NaV2O5 possesses a forbidden gap of 0.9 eV.

SmHfO2N is known to have a forbidden gap of 2.85 eV.